Zn₅In₂S₈
Forbidden gap: 2.84 eV

LaS0.513Se0.487F
Forbidden gap: 2.35 eV

Ba₂SnS₅
Forbidden gap: 2.38 eV

copper cobalt sulfide (CuCo₂S₄)
Forbidden gap: 0 eV

copper iron sulfide
Forbidden gap: 0.53 eV

Rb₂Au₂Cd₂S₄
Forbidden gap: 2.81 eV